Laboratory data

When Sb2Te3 (R-3m, powder, Bi2Te3-type rhombohedral, hexagonal setting, 300 K) is measured, the unit cell is a = 4.267 Å, c = 30.451 Å.

Researchers measured SrNb2O6 (P21/c, powder) and found that its unit cell is a = 7.729 Å, b = 5.599 Å, c = 11.006 Å.